| Compound | $E_g$ (eV) |
|---|---|
| CdAg2(PS3)2 | 2.49 |
| TlErP2Se6 | 2.13 |